| compound | Debye temperature [K], experimental |
|---|---|
| V3Ge (Pm-3n, elastic, 295 K) | 471 |
| Co6W6C (Fd-3m, calorimetric) | 402 |
| TiSi2 (Fddd, calorimetric) | 662 |
| BaPt4Ge12 (Im-3, polycrystal, calorimetric) | 247 |
| ThAl2Pd5 (I4/mmm, calorimetric) | 290 |
| YTe3 (Cmcm, calorimetric) | 183.8 |
| HfTaTi (Im-3m, calorimetric) | 170.4 |
| La2S3 (I-43d, calorimetric) | 320 |
| Ta (Im-3m) | 246 |
| Li2Pt3B (P4332, polycrystal, calorimetric) | 242 |
| LaNiSn2 (Cmcm, calorimetric) | 258 |
| LaIn3 (Pm-3m, calorimetric) | 194 |
| LaPtSi (I41md, polycrystal, calorimetric) | 239 |
| Nb5Se4 (I4/m, polycrystal, calorimetric) | 298 |
| CuInSe2 (I-42d, calorimetric) | 228 |
| SnSe (Pnma, orthorhombic Pnma, calorimetric) | 206 |